Ca6As1.01Sb0.99N2 has a 1.5 eV bandgap.

CaRbFe₄As₄ has a bandgap of 0 eV. It is a metal.